Cs2Ga2Se5
Energy gap: 2.08 eV

MnPSe3
Energy gap: 2.27 eV

Ba(CuSe)2
Energy gap: 1.63 eV

Zn0.97Cd0.03Se
Energy gap: 2.66 eV

GeSe2
Energy gap: 2.5 eV

Fe2SiSe4
Energy gap: 0.66 eV